The band gap is 2.92 eV for Na₂CaV₄O₁₂ and 3.85 eV for calcium selenide.